Experimental results

| composition | unit cell, lab-measured |
|---|---|
| SbO2 (Pna21) | a = 5.46 Å, b = 4.81 Å, c = 11.79 Å, 12.9 Å³ per atom |
| NiC4N8H12 (P-1, 293 K) | 9.5 Å³ per atom |
| NaAlH4 (I41/a) | a = 5.02 Å, c = 11.35 Å, 11.9 Å³ per atom |
| TiAg8S6 (Pna21) | a = 15.1 Å, b = 7.46 Å, c = 10.64 Å, 20.0 Å³ per atom |
| Ga2O3 (C2/m, powder, 295 K) | a = 12.23 Å, b = 3.04 Å, c = 5.81 Å |
| Ag2In2GeS6 (Cc, 293 K) | a = 12.22 Å |
| NaGaGe2O6 (C2/c, 293 K) | 11.5 Å³ per atom |
| Na3Al0.95Cr0.05F6 (P21/c) | a = 5.41 Å, b = 5.59 Å, c = 9.45 Å |
| CeSbTe (P4/nmm) | a = 4.37 Å |
| Mg2As2H4O9 (P21/c, 296 K) | 10.3 Å³ per atom |
| Sr3Al2Sn2 (Immm) | a = 4.46 Å, b = 4.94 Å, c = 19.8 Å, 31.2 Å³ per atom |
| BiIO (P4/nmm) | a = 3.98 Å, c = 9.13 Å, 24.2 Å³ per atom |